composition	value (experimental) [at.% Ti]
Zr2Al3 (Fdd2, polycrystal, 1273 K): Solid solubility of Ti in Zr2Al3 at 1000 degC: the most Ti found dissolved in the phase in equilibrated Al-Ti-Zr alloys, as a percentage of all atoms	0.8